What is the bandgap of SiHO0.14? It is 2.47 eV. PdH is metallic, so its bandgap is 0 eV. Another example is C24H56BiI9N4, with a bandgap of around 1.58 eV. The bandgap in Rb2HC3N3O3 amounts to approximately 4.96 eV. CuH3C4IN and MgSn(OH)6 have bandgaps of 2.28 and 4.09 eV, respectively. LaH3 possesses a bandgap of around 1.87 eV. C6H6 possesses a bandgap of around 8.0 eV. How wide is the bandgap in C4H10N2O4? It's 5.1 eV. C16H24Br2Cl2CuN2 is characterized by a bandgap of about 2.09 eV.